## HfTaC2 (Fm-3m, 95.7% dense, 298 to 2273 K)
Lab-measured results
linear thermal expansion coefficient: 7.41 10⁻⁶/K

## HfPd2Al (Fm-3m, cubic Heusler, 293 to 723 K)
Lab-measured results
linear thermal expansion coefficient: 14 10⁻⁶/K